Table 6. Band gap of some solids
Material	Eg (eV)
RbSb	0.88
Re6Se8Cl2	1.58
Ce2Re3Si5	0
ReSi2	0.13
Re2Sc	0
Re24Ti5	0